The conduction band of Ba₂As₂S₅ lies around 2.02 eV above its valence band. NbS₂ is a metal, with no band gap. Sr₂Sb₂S₃O₂'s band gap is around 2.44 eV. PbTe0.55Se0.35S0.1 (E_g = 0.32 eV) is a narrow-gap material.